Experimental results

[measured] Ni2MnIn (Fm-3m, for Mn): Curie-Weiss temperature = 319 K
[measured] Ca3CoRhO6 (R-3c, from the high-temperature magnetic susceptibility): Curie-Weiss temperature = 150 K
[measured] MnCuSb (F-43m, from the magnetic susceptibility, on a single crystal): Curie-Weiss temperature = -160 K
[measured] LiFeW2O8 (C2/c, from the magnetic susceptibility, on a polycrystal): Curie-Weiss temperature = -69.5 K